For LuH2, the band gap is zero.

B2LuOs has no band gap: it is a metal.

LuPO4 ($E_g$ = 8.27 eV) is an insulator.

PrLuSe3's band gap is 1.56 eV.

What is the band gap of Ge10Lu5Rh4? It has none, as it is a metal.

The conduction band of Cs2NaLu0.995Ce0.005Br6 lies 6.46 eV above its valence band.